YbVO₄'s band gap is 3.79 eV.

CuNbO₃ (monoclinic) has a band gap of 2.0 eV.

Take the band gap of LaPO₄ to be 8.7 eV.

CsTaWO₆ is a wide-gap material whose band gap is 3.5 eV.